Reported measurements

## Si (Cmcm): Zero-pressure bulk modulus of silicon in the Ia-3 (BC8, Si-III) structure (absolute value, uncertainty 10 GPa; the same table gives 101.5 GPa for diamond-cubic silicon)
Measured results
value: 120 GPa

## C14H10 (P21, powder): Pressure above which the intramolecular Raman modes of P21 phenanthrene near 710 and 1040 cm-1 begin to stiffen more steeply with pressure, marking the onset of a phase transition (compressed without a pressure medium)
Measured results
value: 5.7 GPa

## ScBO3 (R-3c, powder): Zero-pressure bulk modulus, -V(dP/dV), from a second-order Birch-Murnaghan fit (B0' fixed at 4) to the fall in cell volume under hydrostatic pressure over 0-18.1 GPa
Measured results
value: 166 GPa

## Si (Fd-3m, powder): Zero-pressure bulk modulus of Si after the change from the diamond structure to R8 (Si-XII, R-3), from an equation of state of the phase under pressure: 96 ± 5 GPa. This is the modulus of the R8 phase itself, not a difference; it is slightly below the 101.5 GPa that the same table lists for diamond Si from separate work
Measured results
value: 96 GPa

## RuO2 (P42/mnm, powder): Pressure of the second-order transition from rutile (P42/mnm) to the CaCl2 type (Pnnm) on compression, seen by powder X-ray diffraction
Measured results
value: 11.5 GPa

## SiO2 (P3221): Elastic constant C44 of SiO2 in the alpha-cristobalite (P41212) structure instead of quartz (P3221), at room temperature; the value itself, not a difference
Measured results
value: 67.2 GPa

## Na3P (P63/mmc, powder, hexagonal Na3As-type to cubic Li3Sb-type, 300 K): P63/mmc to Fm-3m on compression
Measured results
value: 4.4 GPa

## Ca2RuO4 (Pbca, insulating S phase to metallic L phase): insulator-metal transition under hydrostatic pressure, lower bound
Measured results
value: 0.5 GPa

## Sb (R-3m, monoclinic incommensurate host-guest (SbIV)): SbI (A7) to SbIV, lower limit of the SbIV stability range
Measured results
value: 8 GPa

## Ti2AlN (P63/mmc, powder): Pressure per unit fractional loss of cell volume (bulk modulus, -V dP/dV, +/-3 GPa) under hydrostatic, not biaxial, compression up to about 50 GPa; positive means the cell shrinks, c shrinks more than a, and no phase change occurs
Measured results
value: 169 GPa

## Li2S (Fm-3m, powder, 298 K): Approximate pressure at which antifluorite Li2S transforms reversibly to an orthorhombic phase (anticotunnite type, Pnma, by 20 GPa), on increasing pressure at 298 K
Measured results
value: 12 GPa

## Pd (Fm-3m): Zero-pressure bulk modulus B0 = -V dP/dV of fcc Pd, from a Vinet fit to pressure-volume data for static compression in neon (V0 = 58.678 A^3 per cell, B0' = 5.473)
Measured results
value: 189.3 GPa